LaFS0.81Se0.19's bandgap is around 2.53 eV.

LiMo6Se8 has a bandgap of 0 eV. It is a metal.